Sr2ZnGe2O7
Energy gap: 4.31 eV

AgAlGeSe4
Energy gap: 2.02 eV